## CaC2 (C2/c, powder)
Measured results
highest zone-centre phonon: 1874 cm⁻¹

## Te (P3121, crystalline tellurium)
Measured results
highest zone-centre phonon: 142 cm⁻¹